Values from experiment

By experiment, one obtains for FeSbS (P21/c, load 0.98 N) a Vickers hardness of 6.6 GPa. Measurements on Hf2Ge (I4/mcm, polycrystal) yield a Vickers hardness of 9.8 GPa.